Measured properties

Q: What unit cell has been measured for Ho3Te2Li3O12 (Ia-3d, powder, cubic garnet, 300 K)?
A: a = 12.274 Å.

Q: What unit cell has been measured for K2ZnSn2Se6 (P4/ncc, 293 K)?
A: a = 8.151 Å, c = 19.57 Å, 29.55 Å³ per atom.

Task: give the experimental result for PbI2 (P3m1, 10-layer polytype).
Answer: unit cell c = 34.895 Å

Q: What unit cell has been measured for Cd2H11C6N2Cl5O3 (P-1, 296 K)?
A: 13.33 Å³ per atom.

Task: give the experimental result for Ce0.9608Pr0.0392O2 (Fm-3m, nanostructure).
Answer: unit cell a = 5.428 Å

Task: give the experimental result for GdRu4P12 (Im-3, powder).
Answer: unit cell a = 8.037 Å

Q: What unit cell has been measured for SiH8C6NO2F3 (Pca21, 100 K)?
A: a = 11.124 Å, b = 9.276 Å, c = 7.979 Å, 9.80 Å³ per atom.

Task: give the experimental result for LuAl2Pd5 (I4/mmm).
Answer: unit cell a = 4.089 Å

Task: give the experimental result for C6H5O3N (P212121).
Answer: unit cell a = 6.649 Å, b = 8.091 Å, c = 11.136 Å, 9.98 Å³ per atom

Task: give the experimental result for Zr3AlC2 (P63/mmc, ceramic, 312 MAX phase).
Answer: unit cell a = 3.329 Å, c = 20.011 Å

Task: give the experimental result for Co0.1Zn0.9Al2O4 (Fd-3m).
Answer: unit cell a = 8.074 Å

Q: What unit cell has been measured for ZrCuSiAs (P4/nmm)?
A: a = 3.674 Å, c = 9.571 Å.

Q: What unit cell has been measured for C8H9N (P-1, 300 K)?
A: 9.22 Å³ per atom.

Task: give the experimental result for AgHgSI0.75Br0.25 (Pmma, 293 K).
Answer: unit cell b = 4.621 Å, c = 9.901 Å

Q: What unit cell has been measured for Ca3Al2N4 (P212121, 293 K)?
A: a = 5.826 Å, b = 10.691 Å, c = 15.854 Å, 13.71 Å³ per atom.

Q: What unit cell has been measured for V2Fe3Si3O12 (Ia-3d)?
A: a = 11.71 Å, 10.04 Å³ per atom.

Task: give the experimental result for Cs(CO)2 (C2/m, powder, 295 K).
Answer: unit cell a = 11.177 Å, b = 7.045 Å, c = 4.742 Å

Q: What unit cell has been measured for AlC3PH8Cl3 (P21/c, 100 K)?
A: 14.35 Å³ per atom.

Q: What unit cell has been measured for C7H6S5 (P-1, 291 K)?
A: 13.97 Å³ per atom.

Task: give the experimental result for YAu (Pm-3m).
Answer: unit cell a = 3.559 Å, 22.54 Å³ per atom

Task: give the experimental result for Gd4Zn5Ge6 (Cmc21).
Answer: unit cell a = 4.249 Å, b = 18.663 Å, c = 15.423 Å, 20.38 Å³ per atom

Q: What unit cell has been measured for Ce6Mg23Sb (Fm-3m, 298 K)?
A: a = 14.628 Å, 26.08 Å³ per atom.

Task: give the experimental result for Cs2Hg6S7 (P42nm, 215 K).
Answer: unit cell a = 14.063 Å, c = 4.189 Å, 27.62 Å³ per atom

Q: What unit cell has been measured for Zn0.9Mg0.1O (P63mc)?
A: a = 3.251 Å, c = 5.195 Å.